Eg(K₂Zn₃Se₄) = 3.0 eV. The band gap of Cs₂ZnGe₃Se₈ is 2.31 eV.